The band gap in TbTaO₄ amounts to 4.0 eV. Eg(Ba₂TbBiO₆) = 0.92 eV.